| Crystal | Eg (eV) |
|---|---|
| K₂Hg₃Ge₂S₈ | 2.7 |
| K₃Li₂Nb₅O₁₅ | 3.2 |
| K₂Hg₃Sn₂S₈ | 2.4 |
| monobasic potassium phosphate | 7.0 |
| K₂PdC₂ | 2.55 |
| muriate of potash (KCl) | 8.5 |
| K₆CdTe₄ | 2.51 |
| KCuLa₂S₆ | 2.4 |
| potassium dithioferrate | 0.35 |
| K₂Au₂SnS₄ | 2.78 |